Table 7. Band gap of some solids
Material	$E_g$ (eV)
BiCuTeO	0.4
Ge30P16Te8	0.62
KAl0.33Te1.67O6	2.05
Te2Pd	0